Laboratory data

- Kr (Fm-3m): band gap (measured) 11.59 eV
- La0.03Ca0.97SnO3 (Pnma, film, optical transmission and reflection): band gap (measured) 4.64 eV
- Li2PtO3 (C2/m, UV-visible reflectance): band gap (measured) 2.3 eV
- GaSb (F-43m, zinc blende, temperature-dependent photoluminescence, 0 K): band gap (measured) 0.81 eV
- ZnMn2O4 (I41/amd, nanostructure, optical spectrum): band gap (measured) 2.07 eV
- ZnCu2SnSe4 (I-4, film): band gap (measured) 1.08 eV
- Sr4Ti3O10 (I4/mmm, film, 49.3 nm, ellipsometry and reflectivity, in the basal plane): band gap (measured) 3.39 eV
- PtS2 (P-3m1, few layer, 3.8 nm, 1T layered, STS, 77 K): band gap (measured) 1.03 eV
- CaIrO3 (Cmcm, post-perovskite, resistivity): band gap (measured) 0.34 eV
- GaSe (P-6m2, micro-photoluminescence peak at room temperature): band gap (measured) 1.99 eV
- MnGa2S4 (I-4, spectroscopic ellipsometry, along c): band gap (measured) 3.75 eV
- HgSb4S8 (C2/c, powder, diffuse reflectance absorption edge): band gap (measured) 1.68 eV
- Ba2FeBiS5 (Pnma, powder, orthorhombic Pnma, UV-vis-NIR absorption): band gap (measured) 1.28 eV
- YTiO3 (Pnma, film, 10 nm, Photoluminescence): band gap (measured) 1.5 eV
- ZnS (P63mc, 6-layer polytype, film, Tauc plot of absorption from transmittance and reflectance): band gap (measured) 3.74 eV
- BaSn0.93Fe0.07O3 (Pm-3m, film, optical transmittance): band gap (measured) 2.72 eV
- MgSnN2 (P63mc): band gap (measured) 2.3 eV
- Ba2LaBiO6 (C2/m, optical absorption): band gap (measured) 1.6 eV
- InAs (P63mc, nanostructure, wurtzite, polarized photocurrent spectroscopy, 300 K): band gap (measured) 0.44 eV
- Cd0.975Zn0.025S (P63mc, hexagonal wurtzite, UV-Vis absorption, 300 K): band gap (measured) 2.38 eV
- EuZn2As2 (P-3m1, roughly, a direct gap, at 300 K, by infrared reflectivity and transmission, on a single crystal): band gap (measured) 1.12 eV
- Ni0.99Zn0.01O (Fm-3m, film, optical transmission): band gap (measured) 3.74 eV
- SnSe (Pnma, orthorhombic alpha-SnSe, 300 K): band gap (measured) 0.96 eV
- BiSbYO4Cl (P4/mmm, diffuse reflectance): band gap (measured) 2.35 eV